Reported measurements

- HoMnO3 (P63cm, of the Mn moments, for Mn): direction of the moments (experimental) in the basal plane
- CaCu3Ti4O12 (Im-3, by neutron diffraction): direction of the moments (experimental) along [111]
- TbInAu (P-62m, at 1.5 K, by neutron diffraction, on a polycrystal): direction of the moments (experimental) in the basal plane
- GdBiPt (F-43m, at 3.6 K, by neutron diffraction, on a powder): direction of the moments (experimental) within the ferromagnetic (111) sheets
- Fe2Yb (Fd-3m, at a very low temperature, by Mössbauer spectroscopy): direction of the moments (experimental) along [100]
- InMnO3 (P63cm, at 1.5 K, by neutron diffraction, on a powder): direction of the moments (experimental) in the basal plane
- Fe (Im-3m, from magnetisation curves, on an epitaxial film): direction of the moments (experimental) along [100]
- UCu2Si2 (I4/mmm, of the U moments, by magnetisation measurements, on a single crystal, for U): direction of the moments (experimental) along c